Laboratory data

composition & method & unit cell \\
\hline
Li3TaO4 (P2/c) & experiment & 9.40 Å³ per atom \\
SbSeI (Pnma) & experiment & a = 8.698 Å, b = 4.127 Å, c = 10.412 Å \\
Y4MnGa6Ge6 (Im-3m, 100 K) & experiment & a = 8.548 Å, 18.37 Å³ per atom \\
KAgF3 (Pnma, powder, orthorhombic distorted perovskite, Pnma setting, 2 K) & experiment & a = 6.411 Å, b = 8.26 Å, c = 6.061 Å \\